Li2CdSiS4 has a 3.76 eV forbidden gap. Tl4SiS4 is a semiconductor whose forbidden gap is 2.2 eV. For ReSi2, the forbidden gap is 0.13 eV. Mn0.47Zn0.53SiN2 is a wide-gap material whose forbidden gap is 3.8 eV.